Ba3SiSe5's band gap is approximately 2.58 eV. BaTeH2(OF2)2 is an insulator whose band gap is about 5.9 eV. BaRh2P2 has a band gap of 0 eV. It is a metal. Eg(BaCuTeF) = 2.3 eV. BaTi2O5 is a wide-gap material whose band gap is approximately 3.4 eV. CsBaAsS4 is a semiconductor whose band gap is around 2.91 eV. Going from BaY2NiO5 to Ba2WO5, the band gap rises from 2.3 eV to 3.9 eV. How wide is the band gap in BaHgSe2? It's about 1.56 eV. Ag2BaGeSe4 has a band gap of 1.57 eV.